Experimental results

- Ba0.77Ca0.23TiO3 (P4mm, 295 K): unit cell (lab-measured) a = 3.963 Å, c = 4 Å
- Ca0.78Y0.22F2.22 (Fm-3m, 293 K): unit cell (lab-measured) a = 5.508 Å
- Na1.16In1.18Sb0.66O4 (Pnma, 298 K): unit cell (lab-measured) a = 9.534 Å
- VBr2 (P-3m1): unit cell (lab-measured) c = 6.18 Å
- Nd5Fe2B6 (R-3m): unit cell (lab-measured) a = 5.464 Å, c = 24.272 Å, 16.09 Å³ per atom
- CeMnSiH (P4/nmm): unit cell (lab-measured) a = 4.077 Å, c = 7.917 Å
- BaAlSi (P6/mmm): unit cell (lab-measured) a = 4.29 Å, c = 5.14 Å
- SrS (Fm-3m): unit cell (lab-measured) a = 6.02 Å
- Cu2As9P3S9I2 (P21/c, 123 K): unit cell (lab-measured) 26.30 Å³ per atom
- Sr2B4Rh5 (Fmmm): unit cell (lab-measured) a = 5.537 Å, b = 10.006 Å, c = 11.625 Å, 14.64 Å³ per atom
- Fe1.016Co0.976Al0.008 (Im-3m, 295 K): unit cell (lab-measured) a = 2.853 Å
- Pd0.472Cu0.528 (Fm-3m): unit cell (lab-measured) a = 3.754 Å